The accepted value for the forbidden gap of CsCdGdSe₃ is around 2.6 eV.

Cd0.89Mn0.11Te is a semiconductor. Its forbidden gap is 1.75 eV.

Cd(SbO₃)₂ has a forbidden gap of 3.48 eV.

Eg(Li₂CdSnS₄) = 3.26 eV.

Zn0.83Cd0.17Se is characterized by a forbidden gap of 2.49 eV.

Another example is Mn0.5Cd0.5S, with a forbidden gap of about 2.24 eV.